composition	Eu2+ emission energy (experimental) [eV]
NaCl (Fm-3m, from the absorption and Stokes shift)	2.9
CaMg(SiO3)2 (C2/c, from the absorption and Stokes shift)	2.77
SrBPO5 (P3121, from absorption less the Stokes shift)	3.2